Bandgap
- Eu2MnGe2S6O: 2.34 eV
- Ba3Sc2Cu2Se2O5: 3.09 eV
- K2V3O8: 0.5 eV
- Sr(RuO3)2: 0.4 eV
- Cr2O3: 3.4 eV
- Sr2CoGe2S6O: 2.77 eV
- SrTiO3: 3.2 eV
- NbO2: 0.88 eV
- Ti0.9532V0.0468O2: 3.12 eV
- Pb4(BO3)2SO4: 3.65 eV